Table 7. Band gap of some solids
Material	Eg (eV)
Cd2Os2O7	0.08
OsNb	0
OsW	0
OsP2	1.2
Ca2NiOsO6	0.33
OsAsS	1.3